GaZr₂
Band gap: 0 eV

dizirconium silicide
Band gap: 0 eV

zirconium(III) nitride (ZrN)
Band gap: 0 eV

BaZr0.84Fe0.16O3
Band gap: 3.0 eV

BaHf0.45Zr0.55S3
Band gap: 1.88 eV

NaZrCuS₃
Band gap: 1.4 eV